Reported measurements

GdCo2Ge2 (I4/mmm, of the Gd moments, by magnetic x-ray scattering, on a single crystal, for Gd) | experimental | direction of the moments in the basal plane
CaMn2P2 (P-3m1, turning in a cycloid, at 5 K, by neutron diffraction, on a single crystal) | experimental | direction of the moments in the basal plane
GdSi2Au2 (I4/mmm, with k = (1/2, 0, 1/2), at a low temperature, by neutron diffraction) | experimental | direction of the moments along [010]
Ho2CoGa8 (P4/mmm, of the Ho moments, by magnetisation measurements, on a single crystal, for Ho) | experimental | direction of the moments along c
Ba2FeSbS5 (Pnma, at 2 K, by neutron diffraction, on a powder) | experimental | direction of the moments along the shortest axis, of 8.83 Å
PrAlGe (I41md, by magnetisation measurements, on a single crystal) | experimental | direction of the moments along c
Y3Co8Sn4 (P63mc, at 1.5 K, by polarised small-angle neutron scattering, on a single crystal) | experimental | direction of the moments in the basal plane
SmMn2Ge2 (I4/mmm, at 2 K, by magnetometry, on a single crystal) | experimental | direction of the moments in the basal plane
NaMnAs (P4/nmm, at 4.2 K, by antiferromagnetic resonance, on a single crystal) | experimental | direction of the moments along c
CoPt (P4/mmm, on an epitaxial film) | experimental | direction of the moments along c
MnS (Fm-3m, by neutron diffraction) | experimental | direction of the moments in the ferromagnetic (111) planes
CsMnCl3 (R-3m, at liquid-helium temperature, by neutron diffraction, on a powder) | experimental | direction of the moments in the basal plane
TbP (Fm-3m, at a low temperature, by neutron diffraction) | experimental | direction of the moments along [111]
PrGa2 (P6/mmm, below 3.5 K, by neutron diffraction) | experimental | direction of the moments along a
CeAlPd (P-62m, by neutron diffraction) | experimental | direction of the moments along the 4.2 Å axis
TbCo2Ge2 (I4/mmm, of the Tb moments, by neutron diffraction, for Tb) | experimental | direction of the moments along c